The band gap of chromium(III) oxide is 3.4 eV.

Chromium diantimonide has a band gap of around 0.16 eV.

Cobalt orthogermanate has a wider band gap (3.16 eV) than ZnFe₄CoO₈ (1.31 eV).